formula	electronic permittivity (lab-measured)
Al2O3 (R-3c, in the basal plane, at room temperature, by spectroscopic ellipsometry, on a single crystal)	3.07
SiC (F-43m)	6.52
KI (Fm-3m)	2.7
KNiF3 (Pm-3m)	2.14
CoSb3 (Im-3)	25.6
AgGaS2 (I-42d)	5.7
AlPO4 (P3221, in the basal plane)	2.32
LiNbO3 (R3c, along c)	4.6
BN (P63/mmc, hexagonal, in the basal plane)	4.87
BiI3 (R-3, in the basal plane)	7.1
AgCl (Fm-3m)	3.97
YF3 (Pnma, along c, 295 K)	2.453
MnO (R-3m)	4.85
Ne (Fm-3m)	1.23
LiNbO3 (R3c, ferroelectric rhombohedral, in the basal plane, 75 K)	5.1
AsI3 (R-3, along c)	3.9